Laboratory data

formula	superconducting temperature (experimental) [K]
LaOs4P12 (Im-3)	1.8
Rh17S15 (Pm-3m, by heat capacity, on a single crystal)	5.4
SrAlGe (P-6m2, by magnetisation and specific heat, on an arc-melted polycrystal)	6.7
Mo8Ga41 (R-3, by magnetic susceptibility and resistivity, on a single crystal)	9.8
Be (P63/mmc)	0.026
La3In (Pm-3m, roughly, at the onset, by magnetic susceptibility, on a single crystal)	9.4
Li2Pt3B (P4332, by ac susceptibility, on a powder)	2.7
Os (P63/mmc)	0.7
GeHfIr (Pnma, roughly, by resistivity, susceptibility and heat capacity, on a polycrystal)	5.6
Sn4Ir (I41/acd, by specific heat, on a single crystal)	1.1
LaPd2Sb2 (P4/nmm, by magnetisation and resistivity)	1.4
TaSi2 (P6422, on a single crystal)	0.35
CeRh2As2 (P4/nmm, from the specific heat, on a single crystal)	0.32
InTe (Fm-3m, by magnetisation, on a polycrystal)	3.5
Ba2Cu3EuO7 (Pmmm, on a powder)	92
Th (Fm-3m)	1.4
ZrRuAs (P-62m)	12
PtGe (Pnma)	0.4
ScPdSi (Pnma, by resistivity and heat capacity, on a polycrystal)	1.7
Zr (P63/mmc)	0.6
La2C3 (I-43d, roughly, with about 2% of the carbon missing, from the heat capacity, on a polycrystal)	13
LiTi2O4 (Fd-3m, by heat capacity, on a polycrystal)	12